CuLa₃GeSe₇
Band gap: 2.0 eV

LaS0.108Se0.892F
Band gap: 2.23 eV

LaF₃
Band gap: 9.7 eV

LaRhSi₂
Band gap: 0 eV

LaOs₄P₁₂
Band gap: 0 eV

KLaTiO₄
Band gap: 4.09 eV

La₂Mo₃O₁₂
Band gap: 3.6 eV

Co₄La₃Sn₁₃
Band gap: 0 eV

La₂MoO₆
Band gap: 3.65 eV

LaPdSi₃
Band gap: 0 eV